Experimental results

Experiment gives SrSn0.65Fe0.35O3 (Pnma) a unit cell of a = 5.667 Å, b = 8.011 Å, c = 5.668 Å. Experiment gives C16H14Br2N2O2 (P21/c, 296 K) a unit cell of a = 17.08 Å, b = 4.813 Å, c = 9.831 Å. Experiments find that YbNiSb (F-43m) has a unit cell of a = 6.238 Å, 20.23 Å³ per atom. Experiment gives MgCl2O10 (P42mc) a unit cell of a = 7.471 Å, c = 9.98 Å, 21.42 Å³ per atom. Experiments find that VBrO (Pmmn) has a unit cell of a = 3.38 Å, b = 3.775 Å, c = 8.425 Å, 17.92 Å³ per atom. Experiment gives SrHgGeSe4 (Ama2, 293 K) a unit cell of a = 10.838 Å, b = 10.746 Å, c = 6.638 Å. Experiments find that K2ZnCl4 (Pna21) has a unit cell of a = 27.251 Å, b = 12.578 Å, c = 7.239 Å, 29.54 Å³ per atom. Experiment gives Eu2ZnP2 (Cmc21) a unit cell of b = 15.925 Å.